Band gap
- CoSe₂: 0 eV
- Ag₂In₂SiSe₆: 1.68 eV
- RbH₃(SeO₃)₂: 4.84 eV
- ZnAl₂Se₄: 3.5 eV
- Cu₂Se: 1.2 eV
- Cu2.95SbSe4: 0.29 eV